MnTa3S6 is a metal (E_g = 0 eV).

LaTaO2N's band gap is approximately 1.9 eV.

Consider SbTaO4, which has a band gap of 3.7 eV.

The accepted value for the band gap of KTaN2 is 2.5 eV.

TaB2 is metallic, so its band gap is 0 eV.

It takes 1.24 eV to lift an electron across the band gap of TaCuS3.